Measured properties

TaP (I41md, at 4.2 K, by nuclear quadrupole resonance, on a powder, for Ta) | experimental | field gradient asymmetry 0.423